Cs2Mo12Se14 is a metallic conductor, and has no band gap. AgGaSe2 has a wider band gap (1.8 eV) than Pb0.975Na0.025Se0.5S0.25Te0.25 (0.28 eV). AgFeSe2 exhibits a band gap of 0.23 eV. Ba2ZnCu2(SeO)2 exhibits a band gap of 2.22 eV. The accepted value for the band gap of Sr2Sb2Se3O2 is approximately 1.72 eV. La3Se4Cl possesses a band gap of 1.75 eV. PtBiSe is a metallic conductor, and has no band gap. Ag2BaSnSe4's band gap is approximately 1.42 eV. CsHgGdSe3 is a semiconductor whose band gap is approximately 2.54 eV.